Ba3SiSe5's band gap is 2.58 eV.

The valence and conduction bands of MnPSe3 are separated by 2.27 eV.

What is the band gap of KAgPSe3? It is 2.39 eV.

Consider Ga2Se0.3Te2.7, which has a band gap of around 1.15 eV.